Values from experiment

| composition | value [A], experimental |
|---|---|
| Al2O3 (R-3c): Displacement along the c axis of implanted Er from the free (normally empty) octahedral site of sapphire, for the 70% of Er ions found near that site (0.01 at% Er, room-temperature implantation) | 0.8 |
| KBe2BO3F2 (R32, 291.4 K): Lattice constant a (hexagonal axes) of the centrosymmetric R-3c polymorph of KBe2BO3F2 at 291.4 K (the value itself, not a difference from the usual R32 phase) | 4.4201 |